Table 9. Band gap of some solids
Material	$E_g$ (eV)
In3As1.989P1.011	0.7
KInSnS4	2.3
In8S2.82Te12.18	1.12
CsIn0.33W1.67O6	3.5